The bandgap is 3.39 eV for Nb3O7F and 3.1 eV for CsMoO3(IO3).